composition, source, electronic permittivity
"Sr2VO4 (I4/mmm, ceramic, tetragonal K2NiF4-type, 13 K)", experimental, 5.93
"NdGaO3 (Pnma, along b)", experimental, 4.22
LiF (Fm-3m), experimental, 1.96
"AsI3 (R-3, in the basal plane)", experimental, 4.8
CdS (P63mc), experimental, 5.25
"Sr3Ti2O7 (I4/mmm, powder)", experimental, 4.7
"Fe2Mo3O8 (P63mc, along c)", experimental, 5
"MnS (Fm-3m, powder)", experimental, 6.8